Band gap
- Li₂MnSnSe₄: 2.03 eV
- LiAl: 0 eV
- Li₂In₂SiSe₆: 2.54 eV
- Li₂HgSnSe₄: 1.93 eV
- LiBiO₃: 1.63 eV
- Li₂SrTa₂O₇: 3.9 eV